CrAlCu2 (Fm-3m) was studied experimentally, and its unit cell equals a = 5.809 Å.
As measured, Nd2MgNi2 (P4/mbm) is found to have a unit cell of a = 7.525 Å.
As measured, HgH4C4Br2N2 (C2/c, 293 K) is found to have a unit cell of 14.99 Å³ per atom.
HfH16C6S2N2Cl6 (P21/c, 295 K) was studied experimentally, and its unit cell equals 14.17 Å³ per atom.
FeNiSi (Pnma, powder) was studied experimentally, and its unit cell equals a = 5.007 Å.
CuAsPbS3 (Pmn21) was studied experimentally, and its unit cell equals c = 8.737 Å.
As measured, EuSmCuSe3 (Pnma, powder) is found to have a unit cell of a = 10.763 Å, b = 4.114 Å, c = 13.386 Å.
As measured, TaNiGa (P63/mmc) is found to have a unit cell of c = 7.941 Å.
Mo0.98Co0.02S2 (P63/mmc, nanostructure) was studied experimentally, and its unit cell equals a = 3.149 Å.
C2H3 (P-1, 140 K) was studied experimentally, and its unit cell equals 8.05 Å³ per atom.
As measured, Eu2Mo4O15 (P-1, 296 K) is found to have a unit cell of 15.30 Å³ per atom.
As measured, Rb2ZrF6 (P-3m1) is found to have a unit cell of a = 6.16 Å, c = 4.82 Å.